Values from experiment

Measurements on CrN (Fm-3m, 298 K) yield a formation enthalpy of -117 kJ/mol.